Consider Ag2PbGeS4, which has a band gap of approximately 1.68 eV. It takes about 1.22 eV to lift an electron across the band gap of Pb0.8Sn0.2S. Another example is PbSnS3, with a band gap of approximately 1.05 eV. Eg(PbTe0.5Se0.35S0.15) = 0.33 eV. For Au2Pb, the band gap is zero. The band gap in CsPbPSe4 amounts to 2.08 eV.